The band-gap energy is 2.94 eV for Ca2PbO4 and 0.27 eV for PbSe.